Table 7. Band gap of some solids
Material	Eg (eV)
Be0.6Zn0.4O	5.01
Sm4Se3O4	1.9
CaTa4O11	4.4
KTiAsO5	3.29
Ba3(VO4)2	3.8
Ba5(BO3)3F	5.3